Cd0.99Be0.01Te ($E_g$ = 1.53 eV) is a semiconductor. For ThBe13, the bandgap is zero. The conduction band of beryllium selenide (BeSe) lies 4.2 eV above its valence band. How wide is the bandgap in beryllium aluminium silicate? It's about 8.9 eV. It takes around 8.23 eV to lift an electron across the bandgap of CsBe2BO3F2. $E_g$(beryllium silicate (Be2SiO4)) = 8.5 eV.